| Material | Band-gap energy (eV) |
|---|---|
| Ce2Zn17 | 0 |
| ZnS0.7O0.3 | 3.1 |
| Sr2Ni0.8Zn0.2TeO6 | 3.76 |
| YZnAsO | 1.9 |
| zinc (Zn) | 0 |
| CsZnYSe3 | 2.41 |